Consider CsBr, which has a band gap of about 7.3 eV.

How wide is the band gap in CsPbBr0.3Cl2.7? It's 2.86 eV.

KZn₂BO₃Br₂ is an insulator whose band gap is approximately 5.93 eV.

What is the band gap of CsPbBr0.6Cl2.4? It is approximately 2.79 eV.